Sn(IO3)4 possesses a band gap of 3.96 eV.

Take the band gap of Cu2ZnSn0.3Ge0.7S4 to be 1.98 eV.

Ti6Sn5 is a metal ($E_g$ = 0 eV).

LaRuSn3 is metallic, so its band gap is 0 eV.

Another example is Ge0.825Sn0.175, with a band gap of 0.38 eV.

Sn7Ru3 has a band gap of 0 eV. It is a metal.

$E_g$(LiLa3SnS7) = 2.4 eV.

The band gap in KInSnS4 amounts to 2.3 eV.

SnSe2 is characterized by a band gap of 1.0 eV.

The band gap of SnTe is approximately 0.18 eV.